Another example is RbGeCl3, with a band gap of 3.9 eV.

Rb2Cd(SeO3)2's band gap is 4.75 eV.

RbCuTeS3 possesses a band gap of around 1.95 eV.

The valence and conduction bands of Rb2AgPS4 are separated by 2.6 eV.